| Material | $E_g$ (eV) |
|---|---|
| Nb0.1Ti0.9 | 0 |
| titanium digermanide | 0 |
| Ti2AlC | 0 |
| Ti2InN | 0 |
| samarium dititanate (Sm2Ti2O7) | 3.5 |
| Ti0.99Sn0.01O2 | 3.32 |